Re3Si5Y2
Band gap: 0 eV

Re2B
Band gap: 0 eV

Cd2Re2O7
Band gap: 0 eV

Al6Re
Band gap: 0 eV

Re6S8Br2
Band gap: 1.7 eV

Bi3Re3O11
Band gap: 0 eV

rhenium sulfide selenide
Band gap: 1.39 eV

V3Re
Band gap: 0 eV

NbRe
Band gap: 0 eV

V3Re7
Band gap: 0 eV